iron sesquioxide (Fe2O3)
Band-gap energy: 2.2 eV

Ca3Fe2Cl2O5
Band-gap energy: 2.08 eV